Band gap
- Y2Cl3: 1.14 eV
- YbPd2Sn: 0 eV